AgIn2 is metallic, so its gap is 0 eV.

For AgInTe2, the gap is 0.96 eV.

The gap of CsIO2F2 is 4.5 eV.

What is the gap of BiI? It is 0.14 eV.

How wide is the gap in HgI? It's around 2.37 eV.

Cs2SnI0.43Cl5.57's gap is 3.32 eV.

I and CsMgI3 have gaps of 1.3 and 4.8 eV, respectively.

IrI3's gap is approximately 1.49 eV.

The gap in CsGeI3 amounts to approximately 1.6 eV.